B12Y is a metal (Eg = 0 eV).

CsYSiS4 is known to have a band gap of 3.8 eV.

The band gap of Y3Pt4Ge13 is 0 eV, as it is metallic.

Cs2LiYBr6 (Eg = 5.7 eV) is an insulator.

Eg(MgY6Si2S14) = 2.26 eV.

Y2SiO5 exhibits a band gap of about 6.69 eV.

The band gap of KYGeS4 is about 3.15 eV.

YPtSb and BiYWO6 have band gaps of 0.16 and 2.71 eV, respectively.

YB2C2 is a metal, with no band gap.